ScCuS2 possesses a forbidden gap of 2.05 eV. Another example is CdLa2S4, with a forbidden gap of 2.6 eV. It takes around 3.25 eV to lift an electron across the forbidden gap of BaZnSnS4. What is the forbidden gap of Ag2MnSnS4? It is 2.0 eV. CuBiS2 possesses a forbidden gap of 1.65 eV. How wide is the forbidden gap in yttrium(III) sulfide? It's approximately 2.58 eV. Another example is CdSnSCl2, with a forbidden gap of 2.87 eV. Ba3ScInO5Cu2S2 exhibits a forbidden gap of 2.41 eV. MnC2(SN)2 is a wide-gap material whose forbidden gap is 4.2 eV. $E_g$(Sr2CoGe2S6O) = 2.77 eV.